ZnO (P63mc, powder, 300 K): Saturation magnetization at 300 K of the weak ferromagnetic loop in ZnO with a nominal 2% of Zn replaced by Li (undoped ZnO is diamagnetic) by measurement -> value 0.025 emu/g